| Material | Band gap (eV) |
|---|---|
| PbTe0.5Se0.35S0.15 | 0.33 |
| TeO3 | 3.25 |
| CsCdInTe3 | 1.78 |
| Sc6RhTe2 | 0 |